| Compound | E_g (eV) |
|---|---|
| SrAl2O4 | 6.5 |
| SrHgGeSe4 | 2.42 |
| Sr2YTaO6 | 4.7 |
| Sr2Sb2O7 | 4.0 |
| BaSrTa2(NO2)2 | 1.95 |
| SrCu2As2 | 0 |
| Sr2TiO4 | 3.52 |
| CsTaN2 | 2.2 |
| Hg2Ta2O7 | 1.8 |
| BiTaO4 | 2.7 |